| Crystal | $E_g$ (eV) |
|---|---|
| Sn2SbSe2I3 | 1.22 |
| SnS1.74Se0.26 | 1.92 |
| Ag2BaSnS4 | 1.88 |
| Rb2Sn2S8 | 2.16 |
| Cs2SnI0.43Cl5.57 | 3.32 |
| HgSn | 0 |
| Cu2BaSnSe3S | 1.55 |
| USn3 | 0 |
| ScV6Sn6 | 0 |
| Ag8SnSe6 | 0.82 |